NaCdPO4 (Pna21) | experimental | unit cell a = 10.842 Å, b = 5.051 Å, c = 6.5 Å, 12.71 Å³ per atom
Zn2Gd3Sb3O14 (R-3m, powder, tripod kagome, rhombohedral pyrochlore derivative, hexagonal setting, 300 K) | experimental | unit cell a = 7.403 Å, c = 17.205 Å
Ta3B4 (Immm) | experimental | unit cell b = 3.291 Å
(NH4)3NbO8 (I-42m, powder) | experimental | unit cell c = 8.568 Å
Tl2Sn(AsS3)2 (P-3) | experimental | unit cell a = 6.68 Å, c = 7.164 Å
Sr2Cr3(AsO)2 (I4/mmm, powder, 300 K) | experimental | unit cell a = 4.007 Å, c = 18.831 Å
Rh3Pb2Se2 (R-3m, 293 K) | experimental | unit cell c = 14.434 Å
Ta2VC2 (R-3m, powder) | experimental | unit cell a = 3.045 Å, c = 21.81 Å